$E_g$(Y₂Ta₂O₅N₂) = 2.2 eV. Consider LaOBiS₂, which has a band gap of about 1.0 eV. With a band gap of 2.8 eV, Ba3Sc1.5In0.5O5Cu2S2 is a semiconductor. LaMg0.6667Ta0.3333O3 has a band gap of approximately 4.6 eV.